SrSi2O2N2 is an insulator. Its band gap is around 5.88 eV. For C24H66N6O3Bi3I17, the band gap is 1.59 eV. The band gap in trithorium tetranitride (Th3N4) amounts to approximately 1.7 eV. The band gap of Ca2ZnN2 is about 1.6 eV.